LaRu4As12 has a band gap of 0 eV. It is a metal. What is the band gap of Zr2Ru3Si4? It has none, as it is a metal. Ru2Th is a metal (Eg = 0 eV). RuS1.96 is characterized by a band gap of 1.38 eV. The band gap of AlRu is 0 eV, as it is metallic. Nb2Ru3 is a metal (Eg = 0 eV).